Eg(GeS0.63Se0.37) = 1.42 eV. The energy gap in Cu2.03Zn1.04Ge0.66Si0.31Se4 amounts to around 1.47 eV. Going from Mg2Ge0.8Si0.2 to NaBa4Ge3S10Cl, the energy gap rises from 0.71 eV to 3.49 eV.